Tl₂GeTe₅ is a narrow-gap material whose forbidden gap is approximately 0.17 eV. Dy(FeGe)₂ is a metal, with no forbidden gap. Li₂ZnGeSe₄ is known to have a forbidden gap of 2.5 eV. BaGe₃ is a metal, with no forbidden gap. For Na₂ZnGe₂S₆, $E_g$ = 3.25 eV. The conduction band of Li₄MgGe₂S₇ lies 4.12 eV above its valence band. K₂Ag₂GeSe₄ is a semiconductor whose forbidden gap is approximately 2.0 eV. The conduction band of CaMnGe₂O₆ lies approximately 3.44 eV above its valence band. For YbCu₂Ge₂, the forbidden gap is zero. The conduction band of Li₄GeS₄ lies 4.13 eV above its valence band.